| Crystal | $E_g$ (eV) |
|---|---|
| BaZn₂As₂ | 0.23 |
| PrRu₄As₁₂ | 0 |
| BaMn₂As₂ | 0.86 |
| AgAsS₂ | 2.08 |
| As | 0.3 |
| YZnAsO | 1.9 |